Band gap
- Rb₆(PS₅)(P₂S₁₀): 2.3 eV
- Sm₄GaSbS₉: 2.23 eV
- PbS: 0.41 eV
- Y₄S₃(Si₂O₇): 3.6 eV
- ZnDy₂S₄: 3.1 eV
- BaFe₂S₃: 0.16 eV